NaBr has a 7.5 eV energy gap. The energy gap in Cs1.96K0.04AgBiBr6 amounts to about 1.75 eV.